The bandgap is 2.14 eV in Pb3O4, against 1.8 eV in Ag2CrO4.

Rb2Ba(MoO4)2 is a wide-gap material whose bandgap is about 4.4 eV.

The accepted value for the bandgap of SrO is 5.8 eV.

For Li2HfTeO6, the bandgap is about 3.98 eV.

The bandgap of Na2MoO4 is approximately 4.57 eV.

Another example is Ba3In2O5Cu2S0.5Se1.5, with a bandgap of approximately 1.44 eV.

How wide is the bandgap in Gd2CuO4? It's approximately 1.41 eV.

SrB4O7 is an insulator whose bandgap is 10.33 eV.

Eg(LiH3(SeO3)2) = 4.9 eV.